With a bandgap of 0.68 eV, TlFeSe2 is a semiconductor. Hafnium triselenide is a semiconductor with a bandgap of 1.02 eV. Ga2Se0.6Te2.4 exhibits a bandgap of around 1.2 eV. Nb5Se4 is a metal (E_g = 0 eV).